W has a forbidden gap of 0 eV. It is a metal.

W2B is metallic, so its forbidden gap is 0 eV.